| Material | Eg (eV) |
|---|---|
| SiB3 | 2.0 |
| FeSi | 0.06 |
| Si | 1.12 |
| Cu1.95Zn1.00Ge0.37Si0.64Se4 | 1.78 |
| ReSi | 0 |
| NbRuSi | 0 |
| Cu2ZnSiS4 | 3.04 |
| CsYSiS4 | 3.8 |
| IrSiZr | 0 |
| PrSi2 | 0 |